Table 1. Band gap of some solids
Material	Eg (eV)
Pb3.0SBr1.2I2.8	2.26
TlSn2I5	2.14
Ba1.764H2.529I	3.1
antimony telluroiodide (SbTeI)	1.28